Gap
- DyOBr: 5.41 eV
- CeV2BiO8: 1.69 eV
- Mn4Ta2O9: 3.5 eV
- lithium orthovanadate (Li3VO4): 3.87 eV